Some typical values of the band gap are 2.3 eV for Os2Si3, 3.57 eV for Na6Si3S8O, 0 eV for V3Si, 1.95 eV for Cd4SiSe6, 4.43 eV for Ba2Si5N8, 0.84 eV for Sr3SiO, 4.0 eV for BaMg3SiN4, 3.9 eV for Li2ZnSiS4, 0 eV for LaRhSi2 and 3.6 eV for Y4S3(Si2O7).